It takes around 2.86 eV to lift an electron across the bandgap of Bi12SnO20. $E_g$(Bi6Fe2Ti3O18) = 2.5 eV.